| Crystal | Forbidden gap (eV) |
|---|---|
| Zr5Si3 | 0 |
| Zr | 0 |